Bandgap
- KBi3S5: 1.26 eV
- Zn3(PS4)2: 3.3 eV
- K2Na2Sn3S8: 2.38 eV
- CuPS3: 2.2 eV
- PbGa2GeS6: 2.37 eV
- MnTa3S6: 0 eV